Experimental results

| formula | electron–phonon coupling constant, experimental |
|---|---|
| Nb4SiNi (P4/mcc, McMillan) | 0.6 |
| Nb3Sb (Pm-3n, polycrystal, McMillan) | 0.3 |
| Re0.1Mo0.9 (Im-3m, McMillan) | 0.51 |
| Nb3Al (Pm-3n, polycrystal, McMillan) | 1.07 |
| V3Ge (Pm-3n, McMillan) | 0.61 |
| Nb0.25Mo0.75B2 (P6/mmm, McMillan) | 0.569 |
| Re7B3 (P63mc, hexagonal non-centrosymmetric P63mc, McMillan) | 0.54 |
| LaRh3B2 (P6/mmm, hexagonal kagome-layered structure, McMillan) | 0.43 |
| Nb5Sn2Al (I4/mcm, polycrystal, McMillan) | 0.46 |
| Ba0.89Ir4P12 (Im-3, ceramic, filled skutterudite, McMillan) | 0.62 |
| LuB2Os3 (P6/mmm, polycrystal, McMillan) | 0.61 |
| HfPd2Sn (I4/mmm, McMillan) | 0.52 |